Values from experiment

formula & method & unit cell \\
\hline
Li2CuO2 (Immm, powder) & experiment & a = 3.659 Å, b = 2.863 Å, c = 9.395 Å \\
SrHg (Pm-3m) & experiment & a = 3.922 Å, 30.16 Å³ per atom \\
C4H5 (Pbca, 150 K) & experiment & a = 5.953 Å, b = 16.743 Å, c = 7.059 Å, 9.77 Å³ per atom \\
BaGe0.06Ti0.94O3 (P4mm, tetragonal perovskite, 300 K) & experiment & a = 3.994 Å, c = 4.032 Å \\